Reported measurements

By experiment, one obtains for Hf0.5Zr0.5O2 (Pca21, film) a unit cell of c = 5.04 Å.
Measurements on Cu10Mn2Sb4S13 (I-43m) yield a unit cell of a = 10.438 Å.
Measurements on Lu2C3N6 (R-3c, 293 K) yield a unit cell of a = 6.267 Å, c = 29.367 Å, 15.13 Å³ per atom.
By experiment, one obtains for C10H5F5Fe (P21/m, 100 K) a unit cell of a = 6.632 Å, b = 10.479 Å, c = 7.011 Å.
By experiment, one obtains for Sn4Pd (Ccce) a unit cell of a = 6.442 Å, b = 11.445 Å, c = 6.389 Å.
Measurements on La0.89Fe4Sb12.02 (Im-3) yield a unit cell of a = 9.148 Å.
Measurements on CuVP2S6 (C2, 293 K) yield a unit cell of a = 5.95 Å, b = 10.313 Å, c = 6.699 Å.
By experiment, one obtains for C17H22N2O2 (P1, 293 K) a unit cell of 8.79 Å³ per atom.
By experiment, one obtains for CeNi10P4 (Pnma, 293 K) a unit cell of a = 9.263 Å, b = 3.665 Å, c = 22.092 Å, 12.50 Å³ per atom.
By experiment, one obtains for C6H9N5Pd (P-1, 150 K) a unit cell of a = 6.906 Å, b = 7.371 Å, c = 8.784 Å.
Measurements on C10H26O6P2Sn (P-1, 150 K) yield a unit cell of 9.46 Å³ per atom.
By experiment, one obtains for RbSbS2 (P-1) a unit cell of a = 6.473 Å, b = 6.473 Å.
Measurements on CuHg2S2I (Cmc21) yield a unit cell of a = 12.618 Å, b = 7.224 Å, c = 6.937 Å.
By experiment, one obtains for Dy2S3 (Pnma, powder, 295 K) a unit cell of a = 7.282 Å, b = 3.878 Å, c = 15.14 Å.
By experiment, one obtains for H3C2Se2N2 (P-1, 293 K) a unit cell of 13.84 Å³ per atom.
Measurements on Gd3Ni2 (C2/m, 293 K) yield a unit cell of 23.18 Å³ per atom.
Measurements on NdSi2Rh2 (I4/mmm) yield a unit cell of a = 4.049 Å, c = 10.12 Å, 16.59 Å³ per atom.
By experiment, one obtains for Cs3BP2 (C2/c) a unit cell of 36.78 Å³ per atom.
Measurements on Au3F8 (P21/c) yield a unit cell of a = 5.272 Å.
Measurements on As (R-3m, powder, 298 K) yield a unit cell of a = 3.76 Å, c = 10.555 Å.
Measurements on ZnCN2 (I-42d, 293 K) yield a unit cell of a = 8.805 Å, c = 5.433 Å.
By experiment, one obtains for BaCrSi4O10 (P4/ncc) a unit cell of a = 7.531 Å, c = 16.052 Å, 14.23 Å³ per atom.
By experiment, one obtains for V5O9 (P-1) a unit cell of 10.00 Å³ per atom.
Measurements on Ca3Fe2Ge3O12 (Ia-3d, 300 K) yield a unit cell of a = 12.321 Å, 11.69 Å³ per atom.
Measurements on Co1.334Ni1.666Sn2S2 (R-3m) yield a unit cell of a = 5.414 Å, c = 13.196 Å.
By experiment, one obtains for Bi4B2O9 (P21/c) a unit cell of 13.55 Å³ per atom.
By experiment, one obtains for Ag8SiS6 (Pna21, powder, 298 K) a unit cell of a = 15.058 Å, b = 7.436 Å, c = 10.541 Å.
By experiment, one obtains for SmFeO3 (Pnma) a unit cell of a = 5.592 Å, b = 7.706 Å, c = 5.398 Å, 11.63 Å³ per atom.
By experiment, one obtains for Fe4Mn1Si3 (P63/mcm, powder) a unit cell of a = 6.807 Å, c = 4.734 Å.
Measurements on DyCoAl (P63/mmc) yield a unit cell of a = 5.342 Å, c = 8.497 Å.
Measurements on Ba0.95Ca0.05Ti0.89Sn0.11O3 (P4mm, ceramic, tetragonal perovskite, 300 K) yield a unit cell of a = 4.007 Å, c = 4.013 Å.
By experiment, one obtains for FeCuPO5 (Pnma) a unit cell of a = 7.515 Å, b = 6.395 Å, c = 7.172 Å, 10.77 Å³ per atom.